Some typical values of the energy gap are 1.96 eV for HfS2, 3.5 eV for CsHf0.5W1.5O6, 0 eV for HfNi2Al, 0.88 eV for HfS1.81Te0.19, 5.8 eV for HfO2, 1.66 eV for HfS1.36Se0.64, 0 eV for HfOs2, 0.22 eV for Hf3Co(CuS4)2, 1.54 eV for HfS0.8Se1.2 and 0 eV for NiHf2.